compound, source, value [at.% Nb]
"Nb (Im-3m, 1773 K): Solubility limit of Fe in bcc Nb, given as the Nb content of the Fe-saturated solid solution in equilibrium with the mu phase and liquid at the 1773 K eutectic (the remaining 7.0 at.% is Fe)", measured, 93
"Ti3Sn (P63/mmc, polycrystal, 973 K): Solubility limit of Nb in Ti3Sn at 700 °C, as a percentage of all atoms, from the Ti-Nb-Sn isothermal section (total dissolved Nb, not specifically Nb on Sn sites)", measured, 14.9